Band gap
- argon: 14.2 eV
- Cu3AsSe4 (I-42m): 0.88 eV
- Tl2Sn(AsS3)2: 1.68 eV
- Ga2.25As0.75Se2.25: 1.7 eV